Values from experiment

- GaSb (P63mc, nanostructure, monochromated valence EELS onset): band gap (measured) 0.8 eV